Measured properties

In the laboratory, K3GdSi2O7 (P63/mcm) shows a unit cell of a = 9.936 Å, c = 14.43 Å, 15.82 Å³ per atom.
According to lab measurements, CsCe2Br7 (Pnma, 200 K) has a unit cell of a = 13.666 Å, b = 7.571 Å, c = 13.86 Å, 35.85 Å³ per atom.
According to lab measurements, CrCuO2 (R-3m) has a unit cell of a = 2.973 Å, c = 17.1 Å, 10.91 Å³ per atom.
According to lab measurements, Sr0.8La0.13Ti0.95Nb0.05O2.91 (I4/mcm, tetragonal perovskite, tilted octahedra) has a unit cell of a = 5.533 Å, c = 7.832 Å.
In the laboratory, ZrNiSn (F-43m) shows a unit cell of a = 6.099 Å, 18.91 Å³ per atom.
In the laboratory, Na0.99Fe0.5Ni0.5O2 (R-3m, O3-type layered, hexagonal setting, 300 K) shows a unit cell of a = 2.985 Å, c = 15.945 Å.
According to lab measurements, NdH8C6N2O9 (P21/c, 293 K) has a unit cell of 9.83 Å³ per atom.
According to lab measurements, La0.9Sr0.1GaO3 (Pnma) has a unit cell of a = 5.489 Å.
According to lab measurements, Ba2Sm2Fe4O11 (Pmna) has a unit cell of a = 15.477 Å, b = 3.896 Å, c = 7.968 Å, 12.64 Å³ per atom.
In the laboratory, Si0.806Ge0.194B3 (Imma, 295 K) shows a unit cell of a = 8.407 Å, b = 12.608 Å, c = 6.219 Å.
According to lab measurements, C8H8O3 (P21/c, 120 K) has a unit cell of b = 5.015 Å.
According to lab measurements, RuSe2 (Pa-3, powder, 300 K) has a unit cell of a = 5.942 Å.
In the laboratory, Li2BH6N (R-3, 298 K) shows a unit cell of a = 14.48 Å, c = 9.245 Å, 9.33 Å³ per atom.
According to lab measurements, C21H21ClSn (R3, 298 K) has a unit cell of a = 16.942 Å, c = 5.919 Å, 11.15 Å³ per atom.
In the laboratory, Cu2SnS2.1Se0.9 (Cc) shows a unit cell of b = 11.64 Å.
In the laboratory, DyRh4B4 (I41/acd) shows a unit cell of a = 7.453 Å, c = 14.95 Å.
According to lab measurements, SrEuCoO4 (I4/mmm, 298 K) has a unit cell of a = 3.753 Å, c = 12.179 Å.
According to lab measurements, GdCrSb3 (Pbcm) has a unit cell of a = 12.75 Å, b = 6.15 Å, c = 6.01 Å.
In the laboratory, NbBiO4 (P-1) shows a unit cell of 13.55 Å³ per atom.
In the laboratory, HfW2 (Fd-3m) shows a unit cell of a = 7.582 Å, 18.16 Å³ per atom.
According to lab measurements, H8C2S2I3BrN4 (P21/c, 293 K) has a unit cell of 18.13 Å³ per atom.
In the laboratory, Li2RuO3 (P21/m, 100 K) shows a unit cell of b = 8.766 Å.
According to lab measurements, Ge2Pt (Pnnm) has a unit cell of a = 5.779 Å, b = 6.197 Å, c = 2.914 Å, 17.39 Å³ per atom.
In the laboratory, ErNiSn (Pnma, powder) shows a unit cell of a = 7.016 Å, b = 4.425 Å, c = 7.629 Å.
According to lab measurements, KAlSiO4 (P31c, trigonal kalsilite, stuffed tridymite type) has a unit cell of a = 5.16 Å, c = 8.71 Å.
In the laboratory, Ba2EuCl7 (P21/c, 293 K) shows a unit cell of 28.01 Å³ per atom.
In the laboratory, CsLu7Se11 (Cmce, 293 K) shows a unit cell of a = 15.849 Å, b = 13.858 Å, c = 19.509 Å, 28.19 Å³ per atom.
According to lab measurements, C10H4Cl5NO2S (P-1, 294 K) has a unit cell of 15.86 Å³ per atom.
According to lab measurements, Ta3P (P42/n, powder) has a unit cell of a = 10.156 Å, c = 5.015 Å.
According to lab measurements, KCa4B3O9 (Ama2, 296 K) has a unit cell of a = 10.621 Å, b = 11.489 Å, c = 6.534 Å, 11.73 Å³ per atom.
According to lab measurements, USnTe (P4/nmm) has a unit cell of a = 4.26 Å, c = 9.131 Å, 27.61 Å³ per atom.
In the laboratory, CrAgS2 (R3m, 4 K) shows a unit cell of a = 3.488 Å, c = 20.414 Å, 17.93 Å³ per atom.